C26H16 possesses a gap of approximately 1.4 eV. Bi2O2(BO2(OH))'s gap is 2.85 eV. The gap of C18H14N2O2S2 is 2.46 eV. For C8H6Cl2N2, E_g = 3.8 eV.